Measured properties

[measured] LiMoO2 (R-3m, powder): Approximate average discharge voltage of a Li/LiMoO2 cell, as Li refills the vacancies left by extracting nearly all the Li (close to 200 mAh/g). It equals the mean free energy released, in eV per Li vacancy filled from Li metal; positive means that removing Li costs energy. It is a mean over the whole LixMoO2 range, which includes several phase transitions, and not the energy of an isolated vacancy: value = 2.7 V vs Li metal